Reported measurements

Experiments find that DyRh2Si2 (I4/mmm, powder, for Dy) has an ordered moment of 9.9 μB. Experiments find that SrMnO3 (C2221, 4-layer polytype, powder, for Mn) has an ordered moment of 2.27 μB. Experiment gives Nd2NiO4 (P42/ncm, at 1.5 K, for Ni) an ordered moment of 1.59 μB. Experiments find that Co (P63/mmc, powder, for Co) has an ordered moment of 1.71 μB. Experiment gives FePO4 (Pnma, at 2 K, by neutron diffraction, on a powder, for Fe) an ordered moment of 4.15 μB. Experiments find that KCo2Se2 (I4/mmm, for Co) has an ordered moment of 0.72 μB. Experiments find that CeAu2Si2 (I4/mmm, for Ce, 5 K) has an ordered moment of 1.29 μB. Experiment gives LaNi4Mn (P6/mmm, for Mn, 30 K) an ordered moment of 3.25 μB. Experiments find that Co2SnO4 (Fd-3m, for Co, 1.6 K) has an ordered moment of 2.57 μB. Experiment gives Ba2ScReO6 (Fm-3m, powder, for Re, 6 K) an ordered moment of 0.52 μB. Experiments find that Sr2Pr(FeO3)3 (C2/c, for Fe, 5 K) has an ordered moment of 3.25 μB. Experiments find that Gd(MnGe)2 (I4/mmm, polycrystal, for Mn, 5 K) has an ordered moment of 2.1 μB. Experiments find that LuMn6Sn6 (P6/mmm, for Mn, 2 K) has an ordered moment of 2.15 μB. Experiments find that TbPdSb2 (P4/nmm, powder, for Tb, 1.4 K) has an ordered moment of 8.61 μB. Experiments find that FePd3 (Pm-3m, for Fe) has an ordered moment of 3 μB. Experiments find that DySn1.09Ge0.91 (Cmcm, for Dy, 1.55 K) has an ordered moment of 7.25 μB. Experiments find that Fe0.95Co0.05Pt (P4/mmm, 22 nm, L1_0 ordered, for Fe, 300 K) has an ordered moment of 2.47 μB. Experiment gives HgCr2Se4 (Fd-3m, for Cr, 2 K) an ordered moment of 3 μB. Experiments find that Ca2SrFe2O5Cu2S2 (I4/mmm, for Fe, 5 K) has an ordered moment of 2.93 μB. Experiments find that SmFeAsO0.96F0.04 (Cmme, doped, for Fe) has an ordered moment of 0.32 μB. Experiment gives Ba2CoO4 (P21/c, at 5 K, by neutron diffraction, on a single crystal, for Co) an ordered moment of 2.69 μB. Experiment gives Ca(MnGe)2 (I4/mmm, for Mn, 2 K) an ordered moment of 2.7 μB. Experiments find that CaFe3O5 (Cmcm, powder, for Fe, 5 K) has an ordered moment of 3.792 μB. Experiments find that URhIn5 (P4/mmm, for U) has an ordered moment of 1.65 μB.